Band gap
- NdZnAsO: 1.9 eV
- CZSiS: 3.04 eV